| Material | E_g (eV) |
|---|---|
| BaSnO3 | 3.1 |
| BaS | 3.8 |
| BaBrF | 8.3 |
| Ba2AlSbS5 | 2.57 |
| Ba0.999Eu0.001ClI | 6.26 |
| BaAlBO3F2 | 7.52 |
| BaF2 | 10.59 |
| BaCd2P2 | 1.46 |
| BaTeH2(OF2)2 | 5.9 |
| Ba2BiInSe5 | 1.4 |